La2Mn2Se2O3 is a semiconductor. Its gap is 1.38 eV.

The gap of CuSSe is 0 eV, as it is metallic.

For Zn0.59Be0.41Se, Eg = 3.64 eV.

Eg(Pb0.83Sn0.17Se) = 0.11 eV.